## RbPaF6 (Cmme)
Lab-measured results
unit cell: a = 8.05 Å, b = 12.03 Å, c = 5.86 Å, 17.7 Å³ per atom

## Mn2OBO3 (P21/c, powder, monoclinic warwickite, charge ordered, P21/n setting, 300 K)
Lab-measured results
unit cell: a = 9.29 Å, b = 9.54 Å, c = 3.24 Å

## BaBOF3 (Pnma)
Lab-measured results
unit cell: a = 8.78 Å, b = 5.41 Å, c = 7.16 Å, 14.2 Å³ per atom

## Fe1.22Bi3.78S7 (C2/m, monoclinic C2/m, FeBi4S7 type, 300 K)
Lab-measured results
unit cell: a = 12.75 Å, b = 3.96 Å, c = 11.8 Å

## SnF4 (I4/mmm, powder)
Lab-measured results
unit cell: c = 7.92 Å

## BiPd (P21, monoclinic alpha-BiPd, 300 K)
Lab-measured results
unit cell: a = 5.62 Å, b = 10.66 Å, c = 5.67 Å

## Hf54Os17 (Immm)
Lab-measured results
unit cell: a = 13.86 Å, b = 14.1 Å, c = 14.57 Å, 20.1 Å³ per atom

## Bi6Te7 (P-3m1)
Lab-measured results
unit cell: c = 78.2 Å

## Rb2Cr2O7 (P21/c)
Lab-measured results
unit cell: 18.2 Å³ per atom

## MnV2HPb2O9 (P21/m, 293 K)
Lab-measured results
unit cell: 12.9 Å³ per atom

## TiIr (P4/mmm)
Lab-measured results
unit cell: a = 2.92 Å, c = 3.45 Å, 14.7 Å³ per atom

## H5C5NO (P21/c, 98 K)
Lab-measured results
unit cell: 9.6 Å³ per atom